CuB₂O₄ is known to have a bandgap of 4.0 eV. Pb₄(BO₃)₂SO₄ is known to have a bandgap of 3.65 eV. The accepted value for the bandgap of CaB₆ is 1.0 eV. MoB has a bandgap of 0 eV. It is a metal. What is the bandgap of BaZnBO₃F? It is approximately 5.56 eV. E_g(LiBO₂) = 7.56 eV. YCrB₄ has a bandgap of about 0.2 eV. Re₃B is a metallic conductor, and has no bandgap. Consider SiB₃, which has a bandgap of 2.0 eV. YbB₆ is a narrow-gap material with a bandgap of 0.3 eV.